Values from experiment

In the laboratory, As2S3 (P21/c, the higher of two lines of ⁷⁵As, at room temperature, by spin-echo nuclear quadrupole resonance, on a coarse powder, for As) shows an NQR frequency of 71.94 MHz.